When Pr3Ni1.56Sn7 (Cmmm, 295 K) is measured, the unit cell is a = 4.53 Å, b = 27.17 Å, c = 4.55 Å.
When TbAgAs2 (Pnma, powder) is measured, the unit cell is a = 20.89 Å.
Researchers measured ErMnO3 (Pnma, powder, 300 K) and found that its unit cell is c = 5.23 Å.
Researchers measured BaFe2As2 (Fmmm, powder, 1.7 K) and found that its unit cell is a = 5.62 Å, b = 5.57 Å, c = 12.94 Å.
When Co21B6W2 (Fm-3m) is measured, the unit cell is a = 10.5 Å, 10.0 Å³ per atom.
When Au(OF3)2 (P-1, 151 K) is measured, the unit cell is a = 4.93 Å, b = 4.98 Å, c = 5.01 Å.
Researchers measured CsGdZnTe3 (Cmcm, 153 K) and found that its unit cell is a = 4.42 Å, b = 16.71 Å, c = 11.7 Å, 36.0 Å³ per atom.
Researchers measured Fe3Pt (Pm-3m) and found that its unit cell is a = 3.73 Å, 13.0 Å³ per atom.
Researchers measured BaCu2SiS4 (P3221) and found that its unit cell is a = 6.14 Å, c = 15.35 Å.
Researchers measured VH20S2N2O14 (P21/c) and found that its unit cell is 9.2 Å³ per atom.
When NbBi4ClO8 (Pna21) is measured, the unit cell is a = 28.81 Å, b = 5.49 Å, c = 5.45 Å, 15.4 Å³ per atom.
When Ga (Cmce) is measured, the unit cell is a = 4.52 Å, b = 7.66 Å, c = 4.52 Å, 19.6 Å³ per atom.
When In0.698Pd0.892Au0.41 (Pm-3m) is measured, the unit cell is a = 3.23 Å.
When C5H9O2 (P-1, 90 K) is measured, the unit cell is 8.5 Å³ per atom.
Researchers measured Mn4Nb2O9 (P-3c1, powder, 295 K) and found that its unit cell is a = 5.32 Å, c = 14.32 Å.
When MnGa2Co (Fm-3m, powder, 6 K) is measured, the unit cell is a = 5.81 Å.
When KBiSe2 (R-3m, powder, 298 K) is measured, the unit cell is a = 4.26 Å, c = 23.03 Å.
When TbBPd3 (Pm-3m) is measured, the unit cell is a = 4.14 Å, 14.2 Å³ per atom.
Researchers measured Ni(SbO3)2 (P42/mnm, powder, 50 K) and found that its unit cell is a = 4.63 Å, c = 9.2 Å.
Researchers measured Li0.09Ni0.91O (Fm-3m) and found that its unit cell is a = 4.16 Å.
When CaSb2H2F14 (P21/c) is measured, the unit cell is 14.2 Å³ per atom.
When Sr1.98La0.02RuO4 (I4/mmm, doped, tetragonal layered perovskite) is measured, the unit cell is a = 3.87 Å, c = 12.74 Å.
When EuHCl (P4/nmm, powder) is measured, the unit cell is c = 6.93 Å.
When Eu(CoAs)2 (I4/mmm, 295 K) is measured, the unit cell is a = 3.91 Å, c = 11.31 Å.